EuScCuS₃ and Li₂CdSiS₄ have band gaps of 1.63 and 3.76 eV, respectively.

Take the band gap of SrFBiS₂ to be approximately 1.07 eV.

BaFe₂S₃'s band gap is 0.16 eV.